composition, source, value [lattice parameters]
"Rh (Fm-3m): Mean static displacement of nearest-neighbour Pt-Pt pairs from their average-lattice separation in fcc Rh0.47Pt0.53, as the x component of the 110 pair vector in units of the lattice parameter; positive means that the pair is farther apart than the average", measured, 0.0006
"Rh (Fm-3m): Mean static displacement of nearest-neighbour Rh-Rh pairs from their average-lattice separation in fcc Rh0.47Pt0.53, as the x component of the 110 pair vector in units of the lattice parameter; negative means that the pair is closer than the average", measured, -0.0075